NiAg2O2 has no band gap: it is a metal. K2Ag2SnSe4 is known to have a band gap of 1.8 eV. Eu3Ag2Ge2Se8 has a wider band gap (2.0 eV) than Cu0.55Ag0.4InTe2 (0.89 eV). AgInS2 (chalcopyrite) is characterized by a band gap of approximately 1.9 eV. How wide is the band gap in Ag5IO6? It's around 1.4 eV. Ag2GeS3 ($E_g$ = 1.98 eV) is a semiconductor. AgMg3 has no band gap: it is a metal. The conduction band of AgAlTe2 lies around 2.27 eV above its valence band. For AgIO3, $E_g$ = 3.4 eV.